Table 5. Band gap of some solids
Material	Eg (eV)
CrB₂	0
YCo₃B₂	0
CsB₃O₅	7.42
BC₂N	2.0
UB₂C	0
Fe₂B	0
Re₃B	0
B (β-rhombohedral)	1.56
LuB₁₂	0
ErNi₂B₂C	0